BaSr2Sc2Cu2S2O5 has a 3.21 eV gap. Ba2ZnCu2(SeO)2 (Eg = 2.22 eV) is a semiconductor.